EuIr2Si2 has a forbidden gap of 0 eV. It is a metal. Eg(silica (SiO2)) = 9.0 eV. Another example is trisilicon tetranitride, with a forbidden gap of approximately 5.05 eV. The conduction band of dimagnesium silicide (Mg2Si) lies 0.78 eV above its valence band.